Table 4. Band-gap energy of some solids
Material	Eg (eV)
Rb2Au2I6	1.11
Hg3AsSe4I	2.13
Sn2SbSe2I3	1.22
Pb2.8SBr1.8I1.9	2.29